| Material | E_g (eV) |
|---|---|
| tantalum(IV) telluride | 0 |
| Ta3Pt | 0 |
| K4Ce2Ta10O30 | 2.3 |
| CaTa4O11 | 4.4 |
| LiNb0.3Ta0.7O3 | 4.09 |
| CsTaN2 | 2.2 |